Fe is a metallic conductor, and has no bandgap. AlFe has no bandgap: it is a metal. For FeGa2.724Al0.276, E_g = 0.42 eV. What is the bandgap of BaFe₂S₃? It is 0.16 eV.